With a band gap of 1.83 eV, K2PdCl4 is a semiconductor. The valence and conduction bands of KClO4 are separated by 6.0 eV. The conduction band of KSbS2 lies 1.67 eV above its valence band. K0.3MoO3 and KAg3Se2 have band gaps of 0.15 and 1.0 eV, respectively. Take the band gap of KBr to be around 7.4 eV.